Laboratory data

ZnGeN2 (Pna21, powder): Polar-axis lattice constant c of ZnGeN2 with Zn and Ge fully ordered in the Pna21 pattern, grown at 914 C; unchanged within error from 5.192 A in disordered material grown at 758 C by measurement -> value 5.193 A
Cu3Au (Pm-3m, surface, (001) face, ordered L12, c(2x2) Cu-Au terminated surface): rumpling: outward displacement of first-layer Au relative to first-layer Cu by measurement -> value 0.1 A
AlB2 (P6/mmm, polycrystal, 295 K): In-plane lattice constant a at room temperature of the (0001) AlB2/MgB2 superlattice with one Al plane alternating with one Mg plane (n = 1, ordered MgAlB4, P6/mmm) by measurement -> value 3.052 A
UO2 (Fm-3m, film): Thickness of the thinnest epitaxial film in a 250-4500 Å series in which antiferromagnetic order was found. All films kept the bulk Néel temperature, but with a continuous rather than first-order transition. These are substrate-bound films, not free (111) slabs by measurement -> value 250 A
SrTiO3 (Pm-3m): Cr-O nearest-neighbour bond length of Cr3+ on the Ti site, with a full oxygen octahedron, in SrTiO3 doped with 0.2 mol% Cr by measurement -> value 1.95 A
SiO2 (P42/mnm, 297 K): Length of the two long (apical) cation-O bonds, averaged over Si and Al sites, in stishovite with about 1.9% of Si replaced by Al; unchanged within error from 1.8071 A in undoped stishovite by measurement -> value 1.806 A
RbBr (Fm-3m, powder): Cubic lattice constant of the CsCl-type structure (one formula unit per cell) into which rocksalt RbBr transforms under pressure, at about 5 kbar, just above the transition by measurement -> value 4.09 A
WO3 (P21/c): Measured lattice constant b of the high-temperature monoclinic P21/c phase of WO3 (about 720-800 degC), which turns into P4/ncc on heating by measurement -> value 5.26 A
YVO3 (Pnma, powder, 5 K): Longest V-O bond of YVO3, lying in the V planes, with G-type antiferromagnetic order at 5 K; the other two bonds are 1.9925 and 1.9919 A, a Jahn-Teller distortion by measurement -> value 2.0427 A
In3S4 (Fd-3m, powder): Tetrahedral In-S bond length in the spinel Fe0.52In2.32S4, with Fe on the octahedral sites only; unchanged within error from the 2.46 Å of Fe-free In2.67S4 by measurement -> value 2.45 A
LaVO3 (Pnma, film, 295 K): Length of the long orthorhombic axis (c in Pbnm, b in Pnma), which lies in the film plane, under about -0.5% (compressive) biaxial strain in a pseudocubic (001) plane that is Pbnm (110); 7.8486 Å in the unstrained bulk by measurement -> value 7.8111 A
Nb3Sn (Pm-3n, polycrystal): Distance from a Ta dopant on the Nb site to its 8 Nb neighbours in adjacent chains, in Nb3Sn with 3.52 at.% Ta and 23.4 at.% Sn (that Nb-Nb distance in undoped Nb3Sn by the same method: 3.241 Å) by measurement -> value 3.24 A
Ta5Si3 (I4/mcm): Lattice constant a of Ta5Si3 in its low-temperature tetragonal Cr5B3-type form (I4/mcm) by measurement -> value 6.519 A
CaGeO3 (P-1): Shortest cell edge (the length itself, not a change) of triclinic wollastonite-type Ca1-xSrxGeO3 with Sr on 10 to 15% of the Ca sites (exact x not stated), spread over all three Ca sites by measurement -> value 7.3 A
B (R-3m, 293 K): Hexagonal lattice constant a of alpha-boron under a hydrostatic pressure of 10.8 GPa at 293 K, down from 4.9065 A at ambient pressure by measurement -> value 4.8305 A
HgS (P3221, powder): Lattice constant a of cinnabar under a pressure of 0.3 GPa (the value itself, not a change) by measurement -> value 4.136 A
Ti (P63/mmc, polycrystal, 300 K): Lattice constant a of Ti after the change from hcp to the omega phase (P6/mmm), at 300 K and ambient pressure (hcp Ti from the same stock has a = 2.9516 A) by measurement -> value 4.6202 A
Bi2TeSe2 (R-3m, powder): lattice constant a (hexagonal axes) of the R-3m phase compressed to 5.5 GPa (4.2026 A at 0.4 GPa) by measurement -> value 4.0833 A
AlPd (Pm-3m, polycrystal, 300 K): Mn-Al nearest-neighbour bond length at 300 K (±0.02 Å) around Mn on the Pd site of B2 AlPd, with nominally half of the Pd replaced by Mn (Al2MnPd) by measurement -> value 2.62 A
Ba(FeAs)2 (I4/mmm, (001) face, 17 K): Surface relaxation: spacing between the outermost As layer and the Fe layer below it on the cleaved (001) surface ended by a 2×1 half layer of Ba, contracted from the bulk 1.34 A (error 0.04 A) by measurement -> value 1.2 A
Ce (Fm-3m): Lattice constant a of monoclinic alpha''-Ce at 56 kbar, in the two-atom body-centred (I2/m) cell, not the later four-atom C2/m cell by measurement -> value 4.762 A
CeO2 (Fm-3m): La-O nearest-neighbour bond length in CeO2 with 15% of the Ce replaced by La by measurement -> value 2.468 A
InTe (I4/mcm, powder, 80 K): Amount by which the Ga-Te bond in In0.8Ga0.2Te is shorter than the tetrahedral In(1)-Te bond of pure InTe (positive means shorter); Ga sits on the tetrahedral In(1) site, not the 10-fold In(2) site by measurement -> value 0.18 A
BaRuO3 (P63/mmc, 6-layer polytype, powder, 300 K): Fe/Ru-O bond length (six equal bonds) in the corner-sharing octahedron (2a site, 71% Fe and 29% Ru) of 6H BaRuO3 with 35% of the Ru replaced by Fe, at 300 K by measurement -> value 1.984 A